SnMo6Se8 is a metal, with no band gap.

LaS0.254Se0.746F is a semiconductor with a band gap of around 2.28 eV.